Table 5. Gap of some solids
Material	$E_g$ (eV)
PbBi2O6	1.92
EuV2BiO8	2.64
dilead molybdate	4.25
KCdCO3F	5.11
lead(II) carbonate (PbCO3)	4.4
cobalt tantalate (CoTa2O6)	3.22
ferrous orthotitanate	2.12
cadmium orthogermanate	3.15
holmium manganite	1.35
barium aluminum oxide	5.8